EuZn2Sb2
Band gap: 0.45 eV

MgTi(NiSb)2
Band gap: 0.22 eV